MoC0.5 is metallic, so its bandgap is 0 eV.

PuB2C is a metallic conductor, and has no bandgap.